Values from experiment

- Zr (P63/mmc): Size of the enthalpy of the transformation from the pressure-made omega phase back to hcp (alpha), per gram, at 425-470 degC and atmospheric pressure, in Zr with 50 at.% of its atoms replaced by Ti (magnitude only; whether heat is absorbed or released is not given): value (experimental) 2.8 J/g
- AuCu (P4/mmm): enthalpy absorbed in the first of two disordering steps on heating, from L1_0 AuCu I (P4/mmm) to its long-period superstructure AuCu II: value (experimental) 2.5 J/g